| composition | unit cell, measured |
|---|---|
| CH2P3N2Cl11 (P21/c, 150 K) | 22.95 Å³ per atom |
| NiPtF6 (R-3) | a = 5.005 Å |
| TbInAg2 (Fm-3m) | a = 6.934 Å, 20.84 Å³ per atom |
| ScNi2Ga (Fm-3m) | a = 6.025 Å |